Researchers measured Nb5Ga4 (P63/mcm) and found that its unit cell is a = 7.962 Å, c = 5.441 Å, 16.60 Å³ per atom.

When Eu2SnS4 (Pnma, powder) is measured, the unit cell is a = 11.187 Å, b = 8.768 Å, c = 7.538 Å.

Researchers measured MgH2C2O4 (P21/c, 196 K) and found that its unit cell is 15.16 Å³ per atom.

Researchers measured SrVO3 (Pm-3m, powder) and found that its unit cell is a = 3.842 Å.

Researchers measured BH3NF3 (Pbca) and found that its unit cell is a = 8.005 Å, b = 9.243 Å, c = 8.073 Å, 9.33 Å³ per atom.

Researchers measured MgAlBO4 (Pnma) and found that its unit cell is a = 9.878 Å, b = 5.675 Å, c = 4.328 Å, 8.66 Å³ per atom.

Researchers measured Zr2Co0.063Ni0.937 (I4/mcm, 303 K) and found that its unit cell is a = 6.491 Å, c = 5.261 Å.

When AlNi0.52Cu0.48 (Pm-3m) is measured, the unit cell is a = 2.908 Å.

Researchers measured Nd2NaOsO6 (P21/c, powder, monoclinic double perovskite, P21/n setting, 4 K) and found that its unit cell is a = 5.513 Å, b = 5.893 Å, c = 7.924 Å.

Researchers measured Ni2Mn1.8In0.2 (P4/mmm, tetragonal L1_0, 300 K) and found that its unit cell is a = 3.826 Å, c = 3.495 Å.

When LiCa2HC3 (P4/mbm, 150 K) is measured, the unit cell is a = 6.824 Å, c = 3.752 Å, 12.48 Å³ per atom.

Researchers measured TbHO (Fm-3m) and found that its unit cell is a = 5.354 Å.

When Zn0.90Mg0.10O (P63mc) is measured, the unit cell is a = 3.251 Å, c = 5.205 Å.

Researchers measured TiFe2Si (Fm-3m, film) and found that its unit cell is a = 5.72 Å.

When BaTmFeCuO5 (P4mm) is measured, the unit cell is a = 3.862 Å, c = 7.645 Å.

Researchers measured H3CO3 (P21/c, 100 K) and found that its unit cell is 8.73 Å³ per atom.